{"formula": "InCuSe2 (I-42d): Solubility limit of Mn in chalcopyrite CuInSe2 along the CuInSe2-2MnSe join (Mn replacing Cu and In equally), from samples in 10 mol% steps; MnSe separates at 40 mol%", "source": "measured", "value [mol% 2MnSe]": 30}